The bandgap in CsZnDyTe3 amounts to around 2.12 eV. Li0.8Zn0.2Ge1.8Ga0.2N3 exhibits a bandgap of 3.54 eV. Cu1.93Zn0.98Si1.03Se4 exhibits a bandgap of 2.22 eV. With a bandgap of about 1.3 eV, Cu2ZnSn0.8Si0.2Se4 is a semiconductor. ZnGa2GeN4 is a wide-gap material with a bandgap of approximately 3.02 eV. Cd0.877Zn0.123Te has a bandgap of approximately 1.58 eV. With a bandgap of approximately 1.35 eV, zinc gallium telluride (ZnGa2Te4) is a semiconductor. The valence and conduction bands of Zn5CdSe6 are separated by 2.43 eV. ZrCo2Zn20 is a metallic conductor, and has no bandgap. How wide is the bandgap in SrZn2P2? It's 1.7 eV.